How wide is the band gap in Ba₃GeS₅? It's 3.0 eV.

How wide is the band gap in Zn0.9Ge0.9Ga0.2N2? It's approximately 3.05 eV.

The accepted value for the band gap of GeSe is 1.16 eV.

For Cu2GeS0.6Se2.4, Eg = 1.07 eV.